Consider cobalt phosphosulfide (CoPS), which has a band gap of around 0.4 eV. The band gap in Hf₃Co(CuS₄)₂ amounts to 0.22 eV. The valence and conduction bands of Co(SbO₃)₂ are separated by 1.82 eV. Cobalt triantimonide (CoSb₃) possesses a band gap of 0.23 eV. YGa₅Co has a band gap of 0 eV. It is a metal. CeCoGe₂ is a metallic conductor, and has no band gap.